The band gap is 2.3 eV for lead hexaferrite (PbFe12O19), 2.5 eV for Bi6Fe2Ti3O18, 4.74 eV for praseodymium scandium oxide (PrScO3) and 3.4 eV for Sb4Cl2O5.